| Compound | Bandgap (eV) |
|---|---|
| Ca₅C₆₀ | 0 |
| CoC₂(SN)₂ | 3.2 |
| DyNi₂B₂C | 0 |
| Rb₂HC₃N₃O₃ | 4.96 |
| RbCdCO₃F | 5.35 |
| Rb₂PdC₂ | 2.77 |